Energy gap
- Ca(ZnSb)2: 0.26 eV
- ZnCN2: 4.32 eV
- Zn(IO3)2: 3.9 eV
- ZnCaOS: 3.7 eV